With a band gap of around 2.8 eV, Ba3Sc1.5In0.5O5Cu2S2 is a semiconductor.

The band gap of Ag2BaGeSe4 is 1.57 eV.

The valence and conduction bands of Ba4Ge3S9Cl2 are separated by about 2.91 eV.

The band gap of BaPtSi3 is 0 eV, as it is metallic.